E_g(K₂Zn₃Se₄) = 3.0 eV. Li₂BaGeSe₄'s energy gap is 2.4 eV. The conduction band of K₂EuSiSe₅ lies 2.0 eV above its valence band. Zn0.97Cd0.03Se (E_g = 2.66 eV) is a semiconductor.